| Material | $E_g$ (eV) |
|---|---|
| Cs₃ZnI₅ | 4.33 |
| ZnGaTe₂ | 1.2 |